Experimental results

Ti3Sn (P63/mmc, 723 K): Approximate solid solubility limit of Cu in Ti3Sn at 450 °C, in atomic per cent Cu, from the measured Cu-Sn-Ti isothermal section (the site Cu occupies is not stated) | measured | value 3 at.% Cu
Te (P3121, film): Highest Cu content at which Te films electrodeposited at room temperature stayed crystalline trigonal Te, with no Cu or copper telluride peaks in X-ray diffraction; films with 11.94 and 16.06 at.% Cu were amorphous (the Cu site was not determined, and this is not an equilibrium solubility) | measured | value 8.44 at.% Cu